## Gd(BO2)3 (C2/c)
Experimental results
unit cell: c = 6.247 Å

## CaIn2Au (Cmcm)
Experimental results
unit cell: a = 4.564 Å, b = 10.748 Å, c = 7.597 Å, 23.29 Å³ per atom

## Mo0.923Zr0.038B2 (P6/mmm)
Experimental results
unit cell: a = 3.052 Å, c = 3.142 Å

## Sr2RuO4 (I4/mmm)
Experimental results
unit cell: a = 3.864 Å, c = 12.716 Å, 13.56 Å³ per atom

## Al0.10Ti0.30V0.30Nb0.30 (Im-3m, bcc solid solution)
Experimental results
unit cell: a = 3.197 Å

## AsS (P21/c, 293 K)
Experimental results
unit cell: 25.00 Å³ per atom

## K3Sb (P63/mmc)
Experimental results
unit cell: c = 10.717 Å

## Sr4MoN4O (P21/m, 293 K)
Experimental results
unit cell: 17.23 Å³ per atom

## NdRh3B (Pm-3m, powder, cubic perovskite)
Experimental results
unit cell: a = 4.206 Å

## HfSiO4 (I41/amd, zircon-type tetragonal)
Experimental results
unit cell: a = 6.572 Å, c = 5.963 Å

## C16H12CdN10O6 (P-1, 293 K)
Experimental results
unit cell: 11.40 Å³ per atom

## ErSi2Ni2 (I4/mmm, 295 K)
Experimental results
unit cell: a = 3.943 Å, c = 9.543 Å, 14.84 Å³ per atom

## B10Pb6O21 (P-1)
Experimental results
unit cell: 12.25 Å³ per atom

## BaTiCu4P4O17 (P4212, powder, tetragonal, 300 K)
Experimental results
unit cell: a = 9.608 Å, c = 7.124 Å

## TeH14C2N4O8 (C2/c)
Experimental results
unit cell: 8.81 Å³ per atom

## Sr2Cr1.305Re0.695O6 (Fm-3m)
Experimental results
unit cell: a = 7.804 Å

## Ce2C(NO)2 (P-3m1, powder)
Experimental results
unit cell: a = 3.947 Å, c = 8.358 Å

## C7H13N3 (P-1, 213 K)
Experimental results
unit cell: 8.21 Å³ per atom

## C9H20Br5N (I-4, 123 K)
Experimental results
unit cell: a = 8.099 Å, c = 12.417 Å, 11.64 Å³ per atom

## YbPd (Pm-3m)
Experimental results
unit cell: a = 3.44 Å, 20.35 Å³ per atom

## PbWO4 (P21/c)
Experimental results
unit cell: a = 5.566 Å

## PrAlGa (P6/mmm)
Experimental results
unit cell: a = 4.351 Å, c = 4.261 Å

## Ho2Rh3Ga (R-3m, polycrystal)
Experimental results
unit cell: a = 5.546 Å

## InSn2I5 (I4/mcm)
Experimental results
unit cell: a = 8.81 Å, c = 15.24 Å

## Cd3Se3O10 (P21, 293 K)
Experimental results
unit cell: 14.24 Å³ per atom

## MgC20N2F28 (P-1, 100 K)
Experimental results
unit cell: 11.85 Å³ per atom

## Li2Ge4O9 (Pca21, 298 K)
Experimental results
unit cell: a = 15.817 Å, b = 4.628 Å, c = 9.312 Å, 11.36 Å³ per atom

## C6H16O3N2Cl2 (P21, 293 K)
Experimental results
unit cell: 8.79 Å³ per atom

## Lu5Ni19B6 (P6/mmm)
Experimental results
unit cell: a = 4.943 Å, c = 17.161 Å, 12.10 Å³ per atom

## ZnO (P63mc, wurtzite)
Experimental results
unit cell: c = 5.204 Å

## ZrGeIr (Pnma, polycrystal)
Experimental results
unit cell: a = 6.569 Å, b = 4.027 Å, c = 7.528 Å

## LiPt7 (Fm-3m)
Experimental results
unit cell: a = 7.725 Å, 14.41 Å³ per atom